The band-gap energy is 0 eV for ScPdGe, 0 eV for Nb2PdSe5, 0 eV for LaPd2B2C, 0 eV for U2Pd2In, 0 eV for BiPdTe, 0 eV for Pd2ZrIn, 2.15 eV for BaPd(SeO3)2, 0 eV for Pd1.5Te2, 0 eV for UPd2In and 0.65 eV for PdP2.